CrSbS3 and Mn(SbO2)2 have forbidden gaps of 0.9 and 2.65 eV, respectively.

For U3Sb4Rh3, the forbidden gap is zero.

For RuSbTe, E_g = 0.5 eV.

Cs3Sb exhibits a forbidden gap of around 1.6 eV.

E_g(RuSb2) = 0.3 eV.

Ca6As1.01Sb0.99N2 has a 1.5 eV forbidden gap.

The forbidden gap of SbTa3 is 0 eV, as it is metallic.

TlSbP2S6 is characterized by a forbidden gap of 2.34 eV.

LaOs4Sb12 has no forbidden gap: it is a metal.